In the laboratory, ScH6N2Cl3 (P-1) shows a unit cell of 13.80 Å³ per atom.